Table 4. Band gap of some solids
Material	Eg (eV)
Sb4Br2O5	3.4
CdTiO3	2.8
Bi0.5Y0.5VO4	2.7
PrCrO3	3.2
BaCrO4	2.63
LuPO4	8.27
Fe2TiO4	2.12
MgWO4	4.06
ZnRh2O4	2.2
NiOOH	1.75